Pb3P2S8 is known to have an energy gap of around 2.4 eV. KB3P2S10 is a wide-gap material whose energy gap is approximately 3.49 eV. CeORuP is a metal ($E_g$ = 0 eV). The energy gap of Ca2Cu6P5 is 0 eV, as it is metallic.